Be22W has a bandgap of 0 eV. It is a metal. Be is a metallic conductor, and has no bandgap. For VBe12, the bandgap is zero. The bandgap of RuBe2 is 0 eV, as it is metallic. What is the bandgap of Be0.6Zn0.4O? It is about 5.01 eV. Cd0.97Be0.03Te (E_g = 1.61 eV) is a semiconductor.